CeAl3Ni2 is metallic, so its bandgap is 0 eV. Another example is aluminium sulfide (Al2S3), with a bandgap of about 4.1 eV. Al0.28In1.72Se3 has a 2.0 eV bandgap. AlOs is metallic, so its bandgap is 0 eV. Zinc thioaluminate is a wide-gap material. Its bandgap is 3.42 eV. Al4SiC4 has a bandgap of 2.5 eV.